Experiments find that BaCuSe2O6 (C2/c) has a unit cell of 16.47 Å³ per atom. Experiments find that C8H10NO3 (P-1, 173 K) has a unit cell of 9.26 Å³ per atom. Experiment gives C9H10N4O (P-1, 293 K) a unit cell of a = 6.904 Å, b = 8.431 Å, c = 9.555 Å. Experiments find that CaSb2H2F14 (P21/c) has a unit cell of 14.18 Å³ per atom. Experiment gives CePt3B (P4mm) a unit cell of a = 4.004 Å, c = 5.075 Å. Experiments find that PrMn2O5 (Pbam) has a unit cell of a = 7.538 Å, b = 8.632 Å, c = 5.702 Å, 11.60 Å³ per atom. Experiment gives CoH12SO10 (C2/c, 150 K) a unit cell of 9.07 Å³ per atom. Experiments find that CeCrGe3 (P63/mmc, 295 K) has a unit cell of a = 6.15 Å, c = 5.722 Å. Experiment gives LiMnO2 (Pmmn) a unit cell of a = 2.805 Å, b = 4.572 Å, c = 5.757 Å, 9.23 Å³ per atom. Experiment gives NpPd3 (P63/mmc) a unit cell of a = 5.767 Å, c = 9.544 Å. Experiments find that CeMn3V4O12 (Im-3, powder) has a unit cell of a = 7.47 Å. Experiment gives Ag2CO3 (P21/m) a unit cell of 12.57 Å³ per atom. Experiments find that YInGe2O7 (C2/m) has a unit cell of a = 6.829 Å, b = 8.884 Å, c = 4.904 Å. Experiments find that Ag3Sb (Pmm2) has a unit cell of a = 2.979 Å, b = 4.813 Å, c = 5.215 Å, 18.69 Å³ per atom. Experiments find that Rb2AgSbS4 (P21/c) has a unit cell of b = 10.857 Å. Experiments find that SrHgGeSe4 (Ama2, 293 K) has a unit cell of a = 10.838 Å, b = 10.746 Å, c = 6.638 Å, 27.61 Å³ per atom. Experiment gives Sc2VIr5B2 (P4/mbm) a unit cell of a = 9.29 Å, c = 3.116 Å. Experiments find that BeO (P63mc) has a unit cell of a = 2.698 Å, c = 4.38 Å, 6.90 Å³ per atom. Experiments find that Mn2PClO4 (Pna21) has a unit cell of a = 11.364 Å, b = 8.097 Å, c = 4.905 Å, 14.10 Å³ per atom. Experiment gives ReB2 (P63/mmc) a unit cell of a = 2.9 Å, c = 7.478 Å, 9.08 Å³ per atom. Experiments find that Er10RhCd3 (P63/mmc) has a unit cell of c = 9.629 Å. Experiments find that VTc (Pm-3m) has a unit cell of a = 3.02 Å, 13.77 Å³ per atom. Experiments find that MnNbSi (P-62m) has a unit cell of a = 6.416 Å, c = 3.553 Å, 14.07 Å³ per atom. Experiments find that LaIr3Ga2 (P6/mmm, powder, hexagonal CeCo3B2-type) has a unit cell of a = 5.583 Å, c = 3.911 Å.